TlS
Bandgap: 0.9 eV

Tl3NbS4
Bandgap: 2.58 eV

Tl2O3
Bandgap: 1.4 eV

Tl2SnHgSe4
Bandgap: 1.26 eV

Tl3TaS4
Bandgap: 2.6 eV

Tl2Mn2O7
Bandgap: 1.6 eV

TlI
Bandgap: 2.8 eV

Tl2GeSe3
Bandgap: 1.7 eV

In0.75Tl0.25
Bandgap: 0 eV

TlSe
Bandgap: 0.74 eV